| Compound | Energy gap (eV) |
|---|---|
| TaReSi | 0 |
| Re3Si5Y2 | 0 |
| K3Sm(AsS4)2 | 2.2 |
| samarium ferrite | 2.06 |